Laboratory data

HfV2O7 (Pa-3, film) | measured | Young's modulus 73 GPa
ZnAl2O4 (Fd-3m, polycrystal) | measured | Young's modulus 282 GPa
TmZn (Pm-3m, 300 K) | measured | Young's modulus 97 GPa
Ti0.36Ta0.43V0.21C (Fm-3m) | measured | Young's modulus 506 GPa
TiC (Fm-3m) | measured | Young's modulus 460 GPa
Nb6.4Co6.6 (R-3m) | measured | Young's modulus 257 GPa
ZrC0.96 (Fm-3m, 97% dense) | measured | Young's modulus 386 GPa
TaV2 (Im-3m, 295 K) | measured | Young's modulus 144 GPa
TiC0.14N0.77 (Fm-3m, 290 K) | measured | Young's modulus 410 GPa
Ta1.05Mn1.95 (P63/mmc) | measured | Young's modulus 234 GPa
MoSi2 (I4/mmm, at room temperature) | measured | Young's modulus 440 GPa
Ti0.54W0.46C (Fm-3m) | measured | Young's modulus 532 GPa
Ti0.66Ta0.33V0.01C (Fm-3m) | measured | Young's modulus 515 GPa
ZnSe (F-43m, polycrystal) | measured | Young's modulus 75 GPa
ZrO2 (P21/c, powder) | measured | Young's modulus 244 GPa
Cu (Fm-3m, at room temperature) | measured | Young's modulus 124 GPa
Nd2Zr2O7 (Fd-3m, powder) | measured | Young's modulus 219 GPa
ScAl3 (Pm-3m, polycrystal) | measured | Young's modulus 164 GPa
Zr3N4 (Pnma, film) | measured | Young's modulus 172 GPa
Au (Fm-3m) | measured | Young's modulus 79 GPa
Nd (P63/mmc, 4-layer polytype) | measured | Young's modulus 41 GPa
Yb2O3 (Ia-3, polycrystal) | measured | Young's modulus 199 GPa